Energy gap
- Mg₂Ge: 0.54 eV
- Li₂HgGeSe₄: 2.27 eV
- MnAlGe: 0 eV
- URhGe: 0 eV